compound, source, unit cell
MnH11C5NO6 (Cc), measured, 9.5 Å³ per atom
"Rh2CoSb (I4/mmm, tetragonal D0_22 Heusler, 300 K)", measured, c = 7.11 Å